How wide is the energy gap in Ba2FeBiS5? It's about 1.28 eV.

The accepted value for the energy gap of Tl3NbS4 is 2.58 eV.